Rb2AgPS4's band gap is 2.6 eV. The band gap in AgIO4 amounts to approximately 1.69 eV. For AgLa3GeS7, the band gap is approximately 2.5 eV. It takes 3.13 eV to lift an electron across the band gap of AgAlS2.